Some typical values of the forbidden gap are 1.97 eV for BaZrN₂, 3.21 eV for BaSr₂Sc₂Cu₂S₂O₅, 3.8 eV for BaS, 0.92 eV for Ba₂TbBiO₆, 3.27 eV for Ba₃Sc₂Cu₂S₂O₅ and 5.3 eV for BaZrO₃.